Measured properties

[experimental] InAs (F-43m, film, 20 K): Average orbital magnetic moment per Fe atom (positive is parallel to the spin moment) at 20 K in a 5 T field, with 10% of In replaced by Fe: value = 0.21 muB per Fe atom
[experimental] Fe (Fm-3m, film, (100) face): Approximate effective spin moment per Fe atom at room temperature of fcc Fe(001) films 2 to 3 monolayers thick on Co/Cu(001); down from 2.5 muB below 2 monolayers: value = 2.2 muB per Fe atom
[experimental] Fe4N (P-43m, film, 10 K): Saturation moment per Fe atom at 10 K of ferromagnetic Fe4N in its Pm-3m (gamma-prime) structure; the value in that phase, not a difference from P-43m: value = 2.3 muB per Fe atom
[experimental] In2O3 (Ia-3, film, 295 K): Room-temperature ferromagnetic saturation moment, averaged over all Fe atoms (not the local moment of one Fe ion), in an oxygen-deficient In2O3 film with Fe replacing 20% of the In: value = 0.14 muB per Fe atom